SiC (F-43m, Hall, 295 K) by measurement -> electron mobility 800 cm²/(V s)
CuAgSe (Pmmn, polycrystal, 295 K) by measurement -> electron mobility 2500 cm²/(V s)
Ag2S (P21/c, polycrystal, Hall, 300 K) by measurement -> electron mobility 60 cm²/(V s)
Zn0.06Cd0.94S (P63mc, 3.1e+17 carriers per cm³, Hall, 300 K) by measurement -> electron mobility 225 cm²/(V s)